Measured properties

## Fe (Im-3m): Dilute-limit heat of solution of Al in bcc iron, from the initial slope of the calorimetric heat of formation of Fe-Al alloys (negative means dissolving is exothermic; uncertainty 0.087)
Measured results
value: -0.616 eV per Al atom